[lab-measured] ZrO2 (P21/c): elastic constant C46 = -23 GPa
[lab-measured] Ga2O3 (C2/m): elastic constant C46 = 5.59 GPa